Table 7. Energy gap of some solids
Material	Eg (eV)
Ba0.6Sr0.4TiO3	3.1
BaHf0.057Zr0.943S3	1.87
Ba2As1.25Sb0.75S5	1.82
BaZr0.96Fe0.04O3	3.4
BaCu₃GaS₄	2.2
Ba₅Ta₄O₁₅	3.9
CuBaSiTe₃	1.65
BaSF	2.7
BaSn₃	0
Ba₂SrSc₂Cu₂S₂O₅	3.12